Researchers measured NiH14C6N6Cl2 (Pbca, 293 K) and found that its unit cell is a = 7.945 Å, b = 15.612 Å, c = 9.135 Å, 9.77 Å³ per atom.
Researchers measured LaNi3Mn2 (P6/mmm, 295 K) and found that its unit cell is a = 5.194 Å, c = 4.141 Å.
Researchers measured Na3Ca3AlAs4 (P63mc) and found that its unit cell is a = 9.399 Å, c = 7.21 Å, 25.07 Å³ per atom.
Researchers measured LiAl(PS3)2 (C2/c) and found that its unit cell is a = 6.783 Å, b = 10.365 Å, c = 11.776 Å.